La2TeO6 possesses an energy gap of 4.3 eV. The valence and conduction bands of Ti0.995Cu0.005O2 are separated by 3.17 eV. The accepted value for the energy gap of PrScO3 is 4.74 eV. Going from NaIn0.9Fe0.1O2 to CuB2O4, the energy gap rises from 2.8 eV to 4.0 eV. The valence and conduction bands of RbLaTa2O7 are separated by about 3.88 eV. LaVO4's energy gap is 3.5 eV. YbV2BiO8 has a 2.6 eV energy gap. The conduction band of Ga1.8In0.2O3 lies 4.36 eV above its valence band. Bi2O3 (α) has a 2.85 eV energy gap.